Cadmium monoxide (CdO) and Ti0.875V0.125O2 have band gaps of 0.84 and 2.59 eV, respectively.

TbMn₂O₅ is a semiconductor. Its band gap is approximately 1.4 eV.

La₅Ti₂AgS₅O₇ is a semiconductor with a band gap of around 2.2 eV.